ZrSSe (P-3m1) by measurement -> unit cell c = 6.013 Å
YCo6Ge6 (P6/mmm, 295 K) by measurement -> unit cell a = 5.074 Å
HoSn1.1Ge0.9 (Cmcm, 295 K) by measurement -> unit cell a = 4.24 Å, b = 16.14 Å, c = 4.05 Å
C7H5NO5 (P-1, 298 K) by measurement -> unit cell 10.21 Å³ per atom
Y2CoGa8 (P4/mmm, powder, tetragonal Ho2CoGa8 type) by measurement -> unit cell a = 4.249 Å, c = 11.053 Å
CaAlSiO4F (C2/c) by measurement -> unit cell b = 8.501 Å
Os3Pt7 (Fm-3m) by measurement -> unit cell a = 3.898 Å
C18H19Cl2FeN6O3S2 (Cc, 293 K) by measurement -> unit cell a = 8.948 Å, b = 22.429 Å, c = 11.469 Å
BaY2PdO5 (P4/mbm) by measurement -> unit cell a = 6.523 Å, c = 5.831 Å, 13.78 Å³ per atom
C5H7ON5Cl2 (Pnma, 100 K) by measurement -> unit cell a = 13.594 Å, b = 6.484 Å, c = 9.86 Å, 10.86 Å³ per atom
C5H8O2NF (P212121, 100 K) by measurement -> unit cell a = 7.653 Å, b = 8.413 Å, c = 8.629 Å, 8.17 Å³ per atom
Zr6V7Al5 (P63/mmc, 295 K) by measurement -> unit cell a = 5.295 Å, c = 8.669 Å
EuBi2BrO4 (P4/mmm, powder) by measurement -> unit cell a = 3.901 Å, c = 9.179 Å
Pb(OCN)2 (Pnma, 100 K) by measurement -> unit cell a = 8.569 Å, b = 3.941 Å, c = 11.66 Å
K4Ba2N5O10 (C2/m) by measurement -> unit cell 21.65 Å³ per atom
GePbO3 (R-3, 293 K) by measurement -> unit cell a = 15.598 Å, c = 7.296 Å, 17.08 Å³ per atom
C9H12N2O (P21, 173 K) by measurement -> unit cell 8.90 Å³ per atom
B (P42/nnm, 297 K) by measurement -> unit cell a = 8.798 Å, c = 5.037 Å, 8.12 Å³ per atom
LaVO3 (Pnma, GdFeO3-type orthorhombic perovskite, 300 K) by measurement -> unit cell a = 5.555 Å, b = 7.849 Å, c = 5.553 Å
Cu2Zn0.5Fe0.5SnS4 (I-42m) by measurement -> unit cell a = 5.433 Å, c = 10.823 Å
H5C5IBrN (Pca21, 85 K) by measurement -> unit cell a = 14.289 Å, b = 4.83 Å, c = 10.955 Å, 14.54 Å³ per atom
ThSO (P4/nmm) by measurement -> unit cell a = 3.963 Å, c = 6.746 Å, 17.66 Å³ per atom
Pr2ScNbO7 (Fd-3m) by measurement -> unit cell a = 10.559 Å
Fe3Pb4ClO8 (P4mm) by measurement -> unit cell a = 3.92 Å, c = 15.31 Å, 14.70 Å³ per atom